aluminium sulphide (Al2S3)
Gap: 4.1 eV

cerium dialuminide (CeAl2)
Gap: 0 eV

tantalum trialuminide (TaAl3)
Gap: 0 eV

Al2Sc
Gap: 0 eV

SrAlSiH
Gap: 0.63 eV

PrV2Al20
Gap: 0 eV

LaAl3Pd2
Gap: 0 eV

GAB
Gap: 7.08 eV

ytterbium trialuminide (YbAl3)
Gap: 0 eV

(Al0.11Ga0.89)2O3
Gap: 4.88 eV